The valence and conduction bands of CdHgC4(SN)4 are separated by around 3.27 eV.

The band gap in BC2N amounts to approximately 2.0 eV.